## Pb3MgNb2O9 (Pm-3m, spectroscopic ellipsometry)
Lab-measured results
band gap: 3.41 eV